CeClO (Eg = 3.05 eV) is a wide-gap material.

The valence and conduction bands of Ce2Te3 are separated by 1.2 eV.

CeIrAl4Si2 is a metal, with no energy gap.

K4Ce2Ta10O30 possesses an energy gap of 2.3 eV.